UPt2Si2 has a band gap of 0 eV. It is a metal. Take the band gap of Sr2Si5N8 to be 4.68 eV.